In4Se3 (Pnnm) by measurement -> elastic constant C55 27 GPa
La2CuO4 (Cmce, orthorhombic) by measurement -> elastic constant C55 99 GPa